The band gap is 4.0 eV for LN (LiNbO3), 4.9 eV for RbSc(SeO3)2, 2.2 eV for zinc rhodium oxide, 1.94 eV for HoFe0.5Cr0.5O3, 4.18 eV for strontium metaniobate, 2.19 eV for Ca2FeClO3, 1.9 eV for zinc iron oxide, 4.6 eV for strontium orthostannate, 5.3 eV for indium orthoborate and 3.93 eV for ScCuCa0.05O2.